Forbidden gap
- CrOCl: 2.8 eV
- CsH₃(SeO₃)₂: 4.77 eV
- BaNbO₂N: 1.7 eV
- Bi₂O₂(BO₂(OH)): 2.85 eV
- BaZn(SeO₃)₂: 3.8 eV
- MgO: 7.8 eV
- Nd₂Hf₂O₇: 5.0 eV
- Sr₂ScO₃CuS: 3.17 eV
- Ca₂CuO₂Cl₂: 2.04 eV
- Sr₂GaSbO₆: 3.83 eV